With a forbidden gap of around 9.6 eV, K2SiF6 is an insulator.

The conduction band of Ce4Si3S12 lies approximately 2.38 eV above its valence band.

NpNiSi2 is a metal, with no forbidden gap.

For Al2(FeSi)3, $E_g$ = 0.18 eV.

For Cu6Si6O18, the forbidden gap is 3.52 eV.

NdPt3Si has a forbidden gap of 0 eV. It is a metal.